For copper germanium selenide, E_g = 0.78 eV.

Copper manganese tin selenide (Cu₂MnSnSe₄) is a semiconductor with a bandgap of 0.88 eV.

Mg₂Cu has a bandgap of 0 eV. It is a metal.

Going from CuSe₂Cl to Cu0.68Ga0.64Ge0.35S2, the bandgap rises from 1.45 eV to 2.3 eV.

Consider copper indium telluride, which has a bandgap of 0.95 eV.